Al2S3 is a wide-gap material. Its band gap is 4.1 eV.

AlP is a semiconductor. Its band gap is about 2.45 eV.

For Al2Y, the band gap is zero.

For Li5AlSe4, the band gap is around 3.65 eV.